Some typical values of the band gap are 6.6 eV for Lu2SiO5, 3.6 eV for SrSi6N8, 0 eV for U3Si and 0 eV for Na8Si46.